Band gap
- RbAgSe₄: 1.58 eV
- Li0.6Ag0.4GaS2: 3.4 eV